C21H21NO4 (P-1, 173 K) | lab-measured | unit cell 9.51 Å³ per atom
Cs2NaAl3F12 (R-3m) | lab-measured | unit cell a = 7.024 Å, c = 18.246 Å, 14.44 Å³ per atom
C2H2O4 (P21/c, 298 K) | lab-measured | unit cell a = 5.327 Å, b = 6.013 Å, c = 5.446 Å
Ti0.95Ta0.05C0.5N0.5 (Fm-3m) | lab-measured | unit cell a = 4.285 Å